For RhAsSb, the band gap is around 0.4 eV. The band gap in Pb14As6S23 amounts to 1.38 eV.